Task: give the experimental result for Ho2Ru2O7 (Fd-3m, powder, pyrochlore, for Ru, 0.1 K).
Answer: ordered moment 1.8 μB

Task: give the experimental result for UOSe (P4/nmm, for U, 4.2 K).
Answer: ordered moment 2.21 μB